Sb5O7I is a wide-gap material whose band gap is approximately 3.3 eV.

For sodium iodide, the band gap is around 5.9 eV.

The band gap of BiOBr0.625I0.375 is 1.84 eV.

The valence and conduction bands of ditellurium iodide are separated by 0.69 eV.

The conduction band of rhodium triiodide lies around 1.2 eV above its valence band.

C5H6IN3O2 has a 2.53 eV band gap.